What is the band gap of HoCrO₃? It is about 3.29 eV.

It takes 2.12 eV to lift an electron across the band gap of CsZnHoTe₃.